PrRh₂Si₂ is a metal, with no bandgap. It takes around 2.2 eV to lift an electron across the bandgap of LuRhO₃.